What is the band gap of Sr2Ti0.6Mn0.4O4? It is approximately 1.8 eV.

With a band gap of 3.14 eV, SrLa2Ti3O10 is a wide-gap material.